Values from experiment

- FePt (P4/mmm, film, 4.5 nm, 295 K): Room-temperature saturation magnetization of Cu-free L1_0 Fe55Pt45, the reference (0 at.% Cu) of a series in which Cu replaces Fe: value (lab-measured) 1095 emu/cm3
- MnAlGe (P4/nmm, film, 5 nm): Room-temperature saturation magnetization (approximate, the value itself and not a change) of a (001)-textured polycrystalline MnAlGe film only 5 nm thick, held between MgO buffer and capping layers: value (lab-measured) 200 emu/cm3